How wide is the bandgap in Na₂HC₃N₃O₃? It's around 5.06 eV. Take the bandgap of Sb₄Cl₂O₅ to be approximately 3.4 eV.